Band-gap energy
- Tl0.9In0.9Sn0.1Se2: 1.66 eV
- Ca₃Rh₄Sn₁₃: 0 eV
- Ce₃Sn₇: 0 eV
- Ca₂SnO₄: 5.05 eV
- Rb₂Hg₃Sn₂S₈: 2.4 eV
- Sn₂S₃: 1.1 eV